Si₆O₃H₆ is a semiconductor whose forbidden gap is approximately 2.6 eV. What is the forbidden gap of AgMnO₂? It is 1.43 eV. The accepted value for the forbidden gap of ZnV₂O₆ is about 2.09 eV. How wide is the forbidden gap in NaMnPO₄? It's 5.18 eV. Consider Ca₁₂Al₁₄O₃₃, which has a forbidden gap of 7.0 eV. La₂O₃ is an insulator whose forbidden gap is approximately 6.0 eV.